Ba1.9Eu0.1MgSi2O7 is known to have a band gap of 6.89 eV.

Ba2Ti2Fe2As4O is a metallic conductor, and has no band gap.

It takes 3.09 eV to lift an electron across the band gap of K2BaSnS4.

Ba3GeO has a 0.58 eV band gap.